Values from experiment

compound & method & band gap [eV] \\
\hline
MnFe2O4 (Fd-3m, nanostructure, 6 nm, diffuse reflectance) & experiment & 1.5 \\
GaSe (P63/mmc) & experiment & 2.0 \\
CsTe2O6 (R-3m, powder, diffuse reflectance) & experiment & 1.36 \\
Si0.084Ge0.891Sn0.025 (Fd-3m, diamond-type random alloy, photoluminescence, 293 K) & experiment & 0.73 \\
Ga0.917In0.083As0.079Sb0.921 (F-43m, infrared transmission) & experiment & 0.62 \\
Tl2SnHgSe4 (I-42m) & experiment & 1.26 \\
RbI (Fm-3m, rocksalt) & experiment & 6.1 \\
In2Se3 (P61, film, gamma, defect wurtzite, cathodoluminescence) & experiment & 1.92 \\
Sr2TiO4 (I4/mmm, powder, diffuse reflectance, 295 K) & experiment & 3.52 \\
Lu0.5Pr0.5VO4 (I41/amd, diffuse reflectance) & experiment & 3.21 \\
InCuSnS4 (Fd-3m, photoluminescence, 80 K) & experiment & 1.58 \\
In0.159Ga0.841N (P63mc, 47 nm, spectroscopic ellipsometry, 295 K) & experiment & 2.84 \\
Sr3Ir2O7 (I4/mmm, rough extrapolation of the optical conductivity onset, 10 K) & experiment & 0.1 \\
PtS2 (P-3m1, powder, quoted from Hulliger) & experiment & 0.7 \\
Tm(IO3)3 (P21/c, monoclinic P21/n, UV-visible absorption spectroscopy) & experiment & 4.1 \\
GaN0.93Sb0.07 (P63mc, film, optical absorption) & experiment & 1.84 \\
WSe2 (P63/mmc, monolayer, single layer, scanning tunnelling spectroscopy, 77 K) & experiment & 2.08 \\
GeO2 (P42/mnm, rutile, spectroscopic ellipsometry) & experiment & 4.6 \\
Yb2O3 (Ia-3, optical spectra (Kimura et al. 2000)) & experiment & 5.05 \\
GaSe (P63/mmc, photoconductivity onset) & experiment & 1.94 \\
Sm2MnNiO6 (P21/c, nanostructure, UV-visible) & experiment & 1.2 \\
OsP2 (Pnnm, powder, optical reflectance, 300 K) & experiment & 1.2 \\
Ag2MoO4 (Fd-3m, nanostructure, cubic spinel, UV-Vis absorption) & experiment & 3.24 \\
SnS0.55Se0.45 (Pnma, diffuse reflectance) & experiment & 1.08 \\